Ag₃Sb is a metal, with no band gap.

It takes around 2.2 eV to lift an electron across the band gap of Ag₂BaSiS₄.

KAg₂PS₄ is a semiconductor with a band gap of 2.92 eV.

AgAsSe₂ possesses a band gap of around 0.9 eV.